Gadolinium manganite (GdMnO₃) exhibits a band gap of 1.2 eV. E_g(bismuth(III) oxychloride) = 3.22 eV. LaBiFe₂O₆ is a semiconductor whose band gap is about 2.17 eV. Thallium(III) oxide exhibits a band gap of approximately 1.4 eV. Cd₂Re₂O₇ has no band gap: it is a metal. How wide is the band gap in calcium ferrite? It's 1.9 eV.